Some typical values of the energy gap are 0.9 eV for CuSnCrS4, 0 eV for Cr3Ru, 0 eV for CrSb and 3.21 eV for LaCrO3.